Values from experiment

composition, source, value [emu/mol]
"MnCO3 (R-3c): Net spontaneous (weak ferromagnetic) moment per mole of MnCO3, in the basal plane, left by slight canting of the nearly antiparallel Mn sublattices, extrapolated to 0 K; this is the small uncompensated moment, not the moment of a Mn atom", measured, 188